| Crystal | Band gap (eV) |
|---|---|
| Rh₃Y₇ | 0 |
| RhSeCl | 1.4 |
| RhI₃ | 1.2 |
| RhAsSb | 0.4 |
| AsRh | 0 |
| LaRh₃ | 0 |